Some typical values of the energy gap are 3.18 eV for Ti0.993V0.007O2 and 3.5 eV for Gd2Ti2O7.